Bandgap
- Hf₃Fe(CuS₄)₂: 0.22 eV
- Ba₂SnS₃F₂: 3.21 eV